Consider Ba2GaSe4, which has a gap of around 1.63 eV. The valence and conduction bands of Hg2GeSe4 are separated by around 1.17 eV. It takes 2.63 eV to lift an electron across the gap of CsZnErSe3. Cs2SnAs2Se9's gap is 1.45 eV.